Reported measurements

composition, source, unit cell
Rb6AlSb3 (P21/m), lab-measured, 40.44 Å³ per atom
Ni2SbTe2 (P63/mmc), lab-measured, "a = 3.903 Å, c = 15.634 Å, 20.63 Å³ per atom"
YbAgSn (P-6m2), lab-measured, "a = 4.792 Å, c = 10.873 Å"
EuIrSn2 (Cmcm), lab-measured, "a = 4.348 Å, b = 11.24 Å, c = 7.512 Å"
"W18O49 (P2/m, polycrystal)", lab-measured, "a = 18.329 Å, b = 3.784 Å, c = 14.037 Å"
La5Ti2CuS5O7 (Pnma), lab-measured, "a = 19.423 Å, b = 3.979 Å, c = 18.119 Å, 17.51 Å³ per atom"
"C3H4O4N6 (Pna21, 150 K)", lab-measured, "a = 12.734 Å, b = 9.977 Å, c = 5.136 Å, 9.60 Å³ per atom"
"C9H6DyO7 (P-1, 293 K)", lab-measured, 11.00 Å³ per atom
Ni3Se4 (Fd-3m), lab-measured, a = 9.94 Å
Ba3SmRu2O9 (P63/mmc), lab-measured, "a = 5.922 Å, c = 14.67 Å, 14.85 Å³ per atom"
Ta2S (Pbcm), lab-measured, "a = 7.379 Å, b = 5.574 Å, c = 15.19 Å, 17.35 Å³ per atom"
"TlSmP2Se6 (P21, powder, 293 K)", lab-measured, c = 10.147 Å
In0.492Sn0.432Pd3.08 (I4/mmm), lab-measured, "a = 4.101 Å, c = 7.473 Å"
"C12H8CoN2O4 (Imm2, 293 K)", lab-measured, "a = 10.977 Å, b = 11.402 Å, c = 5.403 Å, 12.52 Å³ per atom"
Ir3C8O8 (C2/c), lab-measured, 15.83 Å³ per atom
"PbSe (Fm-3m, 120 K)", lab-measured, "a = 6.105 Å, 28.45 Å³ per atom"
CaAg0.06Zn0.94 (Pnma), lab-measured, "a = 8.061 Å, b = 4.41 Å, c = 6.104 Å"
MnPt (P4/mmm), lab-measured, "a = 2.726 Å, c = 3.712 Å, 13.79 Å³ per atom"
"Li6CuB4O10 (P1, 153 K)", lab-measured, 9.40 Å³ per atom
"MnC3O4N4H6 (Pca21, 293 K)", lab-measured, "a = 9.729 Å, b = 8.443 Å, c = 8.443 Å, 9.63 Å³ per atom"
"C11H8ClN3O (P-1, 298 K)", lab-measured, 10.79 Å³ per atom
"Ti2PbC (P63/mmc, powder)", lab-measured, "a = 3.201 Å, c = 13.78 Å"
Se (P3221), lab-measured, "a = 4.355 Å, c = 4.949 Å, 27.10 Å³ per atom"
"NaMgF3 (Pnma, 75 K)", lab-measured, "a = 5.481 Å, b = 7.635 Å, c = 5.331 Å, 11.16 Å³ per atom"